The bandgap is 0 eV for AuAl, 0 eV for In2Au, 2.5 eV for cesium auride, 1.63 eV for Tl2Au4S3, 0 eV for AuTl, 0 eV for Au5Ba, 0 eV for ScAlAu2, 0.77 eV for AuIn5Te8, 1.93 eV for KPAuSe3 and 0 eV for AuTl2.